TmIn₃ has a band gap of 0 eV. It is a metal. The accepted value for the band gap of InSe is approximately 1.25 eV. Ga0.6In0.4Sb exhibits a band gap of around 0.4 eV. InN's band gap is around 0.7 eV. CuIn₃Se₅ has a band gap of 1.21 eV. Another example is In0.14Ga0.86Sb, with a band gap of around 0.55 eV.